- TiN (Fm-3m, film): Step-edge energy per unit length of one-atom-high TiN islands on the bare TiN(001) surface (positive: energy cost relative to the flat terrace), uncertainty ±0.05 eV/Å: value (experimental) 0.23 eV/A